K4GeSe4
Energy gap: 2.46 eV

Rb3AuP2Se8
Energy gap: 2.22 eV

SnS1.2Se0.8
Energy gap: 1.71 eV

lithium gallium diselenide (LiGaSe2)
Energy gap: 3.57 eV

AgInGeSe4
Energy gap: 1.58 eV

Ba2SnSe3F2
Energy gap: 2.49 eV

SnTe(PbSe)4
Energy gap: 0.14 eV

Sr3Ge2O4Se3
Energy gap: 2.96 eV

In0.8Ga1.2HgSe4
Energy gap: 1.89 eV

Ga4SnSe7
Energy gap: 2.55 eV